| Material | E_g (eV) |
|---|---|
| OsSiZr | 0 |
| BaOs4P12 | 0 |
| Ca2FeOsO6 | 1.2 |
| Os | 0 |
| LuOs3B2 | 0 |
| OsSi2 | 1.4 |
| OsTa | 0 |
| B2OsY | 0 |
| OsP4 | 0.4 |
| Cd2Os2O7 | 0.08 |